Table 8. Gap of some solids
Material	Eg (eV)
Sr3SbN	1.15
Sr0.95Ti0.95Cu0.05O3	3.27
Sr2GeSe4	2.0
SrY2S4	3.1